Some typical values of the band gap are 1.93 eV for Na2MnGe2Se6, 3.6 eV for LiAlSe2, 2.63 eV for CsZnErSe3, 2.23 eV for LaFS0.11Se0.89, 1.82 eV for ZnIn2Se4, 2.41 eV for CsZnYSe3, 1.95 eV for Cu2I2Se6, 5.27 eV for Ge(SeO3)2, 2.42 eV for AgAlP2Se6 and 2.22 eV for Cu1.93Zn0.98Si1.03Se4.